Li0.1Zn0.9Ge1.1Ga0.9N3
Band gap: 3.1 eV

LiH3(SeO3)2
Band gap: 4.9 eV

LiGaO2
Band gap: 5.6 eV

Li3CaMnN3
Band gap: 1.19 eV